| Material | Bandgap (eV) |
|---|---|
| ScCuCa0.05O2 | 3.93 |
| Na2ZnSe2 | 2.9 |
| BaIn2Se4 | 2.62 |
| Ba3Ta2Se9 | 1.6 |